Laboratory data

compound, source, value [T]
"BaFeO3 (Pm-3m, powder): 57Fe hyperfine field of cubic BaFeO3 near liquid-helium temperature at 36 GPa, in the ferromagnetic metal, down from 31.9 T at 25 GPa", measured, 27.1
"BaRuO3 (P63/mmc, 6-layer polytype, powder, 4.2 K): Magnitude of the 57Fe magnetic hyperfine field (approximate; high-spin Fe3+) at 4.2 K in 6H BaRuO3 with 35% of the Ru replaced by Fe", measured, 49
"Na3Co2SbO6 (C2/m): Magnetic field along a, at 2 K, needed to switch the zero-field antiferromagnetic order with k = (1/2, 1/2, 0) to a ferrimagnetic order with k = (1/3, 1/3, 1/3), which has a threefold repeat both within the honeycomb planes and from plane to plane", measured, 0.82
"Fe2O3 (R-3c, powder): 57Fe magnetic hyperfine field (a measure of the ordered Fe moment) at the higher-field of the two Fe sites in Cmcm post-perovskite Fe2O3 at 73 GPa; lower than the 49.86 T of R-3c hematite at 55 GPa", measured, 39.73